Laboratory data

Task: give the experimental result for YCo2B2 (I4/mmm, powder).
Answer: unit cell a = 3.561 Å, c = 9.358 Å

Task: give the experimental result for LaRh2As2 (P4/nmm, CaBe2Ge2-type tetragonal, 300 K).
Answer: unit cell a = 4.314 Å, c = 9.88 Å

Q: What unit cell has been measured for NiAg2H24C6I4N6 (P6322, 293 K)?
A: a = 8.997 Å, c = 14.437 Å, 11.77 Å³ per atom.

Task: give the experimental result for ErPdAl (P-62m, 295 K).
Answer: unit cell a = 7.183 Å, c = 3.908 Å

Q: What unit cell has been measured for NdCoO3 (Pm-3m)?
A: a = 3.77 Å, 10.72 Å³ per atom.

Q: What unit cell has been measured for TlAs5S8 (P21/c)?
A: 24.14 Å³ per atom.

Task: give the experimental result for SnRu2C5Cl6O5 (P21/c).
Answer: unit cell 22.29 Å³ per atom

Task: give the experimental result for C16H8BrI4O4S8 (P-1, 293 K).
Answer: unit cell 16.94 Å³ per atom

Q: What unit cell has been measured for Si4Ag10O13 (P-1)?
A: 13.58 Å³ per atom.

Q: What unit cell has been measured for KHgSbS3 (C2/c)?
A: 26.51 Å³ per atom.

Q: What unit cell has been measured for Bi0.51Sb1.49Te3 (R-3m)?
A: a = 4.289 Å, c = 30.48 Å.

Q: What unit cell has been measured for C24H20BRb (I-42m, 153 K)?
A: a = 11.156 Å, c = 8.053 Å, 10.89 Å³ per atom.